Reported measurements

Co1.8Mn1.2Ga (F-43m, 5 K) | experimental | saturation moment per atom 0.925 μB
CrSbSe3 (Pnma, polycrystal, 1.8 K) | experimental | saturation moment per atom 0.6 μB
Sr2FeMoO6 (I4/m, ceramic, B-site ordered tetragonal double perovskite, 5 K) | experimental | saturation moment per atom 0.38 μB
Sr3Co2O6 (R-3c, powder) | experimental | saturation moment per atom 0.4091 μB
Gd2Mo2O7 (Fd-3m, powder, cubic pyrochlore, 2.5 K) | experimental | saturation moment per atom 1.436 μB
SmCo3B2 (P6/mmm, powder, 4.2 K) | experimental | saturation moment per atom 0.03 μB
HoFe2Ge2 (I4/mmm, along c, 2 K) | experimental | saturation moment per atom 1.94 μB
YCo2.5Cu1.5B (P6/mmm) | experimental | saturation moment per atom 0.06667 μB
Co1.9MnGa1.1 (Fm-3m, 5 K) | experimental | saturation moment per atom 0.8875 μB
RbEu(FeAs)4 (P4/mmm, 4.5 K) | experimental | saturation moment per atom 0.67 μB
TbMgNiCo3 (F-43m, 10 K) | experimental | saturation moment per atom 0.8833 μB
CoCr2O4 (Fd-3m, normal cubic spinel) | experimental | saturation moment per atom 0.01143 μB
La0.7Ca0.3MnO3 (Pnma, film, perovskite, 5 K) | experimental | saturation moment per atom 0.72 μB
CrBr3 (R-3, layered rhombohedral) | experimental | saturation moment per atom 0.75 μB
PuPt (Cmcm) | experimental | saturation moment per atom 0.11 μB
Mn0.9667Ga0.3333 (P21/m, 5 K) | experimental | saturation moment per atom 0.2077 μB
Fe0.54Mn0.46Al0.5B (Cmmm, 5 K) | experimental | saturation moment per atom 0.092 μB
Ba4Co(ReO6)2 (R-3m, powder, 1.8 K) | experimental | saturation moment per atom 0.08421 μB
YCo3.5Cu0.5B (P6/mmm, 4.2 K) | experimental | saturation moment per atom 0.2917 μB
CrTe1.5 (P-31c, 5 K) | experimental | saturation moment per atom 0.72 μB
HoMn6Sn6 (P6/mmm, along c, 2 K) | experimental | saturation moment per atom 0.2462 μB
LaMnO3.15 (R-3c, 10 K) | experimental | saturation moment per atom 0.6932 μB
Sb1.94Mn0.06Te (P-3m1, 2 K) | experimental | saturation moment per atom 0.02933 μB
Fe0.25Co0.25Ni0.25Pt0.25 (Fm-3m, 50 K) | experimental | saturation moment per atom 1.456 μB